Ba₃Ge₂O₄Te₃
Energy gap: 2.08 eV

Ag₃AsO₄
Energy gap: 1.55 eV

Ti0.875V0.125O2
Energy gap: 2.59 eV

Ti0.95Zr0.05O2
Energy gap: 2.81 eV